CuAl0.75Ga0.25O2 exhibits a band gap of about 3.17 eV.

Y2AlGe3 has a band gap of 0 eV. It is a metal.

Consider aluminum trifluoride, which has a band gap of 11.0 eV.

What is the band gap of Tb2Al3Si2? It has none, as it is a metal.

What is the band gap of Ti4AlN3? It has none, as it is a metal.

The band gap of NpAl2 is 0 eV, as it is metallic.

TaAl has no band gap: it is a metal.

For Cu4Al3, the band gap is zero.

The band gap in zinc aluminum selenide (ZnAl2Se4) amounts to about 3.5 eV.

What is the band gap of YbCuAl? It has none, as it is a metal.